The gap is 1.45 eV for Sr0.25Pb1.75GeSe4, 0 eV for V3Pb, 0.7 eV for PdS2 and 0 eV for Pd17Se15.